| Crystal | E_g (eV) |
|---|---|
| Ba3Zn6(TeO6)(Si2O7)2 | 4.4 |
| U3Si2 | 0 |
| Zr2Ru3Si4 | 0 |
| Cu1.95Zn1.00Ge0.37Si0.64Se4 | 1.78 |
| W3Si | 0 |
| Cu2ZnSiSe4 | 2.2 |